Dibarium nitride (Ba2N) is a metal ($E_g$ = 0 eV). BaO3Os is a metal ($E_g$ = 0 eV). BaZn(TeO3)Cl2 ($E_g$ = 4.48 eV) is a wide-gap material. The energy gap of CuBaSiTe3 is approximately 1.65 eV. What is the energy gap of BaSn5? It has none, as it is a metal. How wide is the energy gap in Ba1.724H2.447Cl? It's approximately 3.1 eV. How wide is the energy gap in BaFe1.79Se3? It's 0.3 eV. Ba3Si6O12N2 is known to have an energy gap of about 5.25 eV. Ba(CuSe)2 possesses an energy gap of around 1.63 eV. What is the energy gap of Ba2As2Se5? It is about 1.45 eV.